| composition | unit cell, lab-measured |
|---|---|
| K2AgSbS4 (Pnn2) | a = 10.348 Å, b = 10.522 Å, c = 7.946 Å |
| ZrSnH4NF7 (Pmna) | a = 8.431 Å, b = 6.119 Å, c = 12.667 Å, 11.67 Å³ per atom |
| Cs2SnI6 (Fm-3m, 293 K) | a = 11.628 Å, 43.67 Å³ per atom |
| H11C5SN3 (P21/c, 220 K) | 9.62 Å³ per atom |
| Cs2NaFeC6N6 (P21/c) | 19.83 Å³ per atom |
| La11Mn3C18 (R-3, 295 K) | a = 15.265 Å, c = 16.013 Å, 16.83 Å³ per atom |
| Ba5In4Sb6 (Pmmn, 120 K) | a = 14.272 Å, b = 18.358 Å, c = 8.271 Å, 36.12 Å³ per atom |
| FeIn2S4 (Fd-3m) | a = 10.618 Å |